The valence and conduction bands of NaSnP are separated by approximately 0.95 eV. The band gap in SnS amounts to 1.08 eV.